Laboratory data

## CrPt3 (Pm-3m, roughly)
Experimental results
order-disorder temperature: 1370 K

## Ag3SI (Pm-3m)
Experimental results
order-disorder temperature: 508 K

## MgCd3 (P63/mmc, from the heat capacity's peak)
Experimental results
order-disorder temperature: 351 K

## AgCrS2 (R3m, where silver disorders over the tetrahedral holes)
Experimental results
order-disorder temperature: 670 K

## VNi3 (I4/mmm)
Experimental results
order-disorder temperature: 1318 K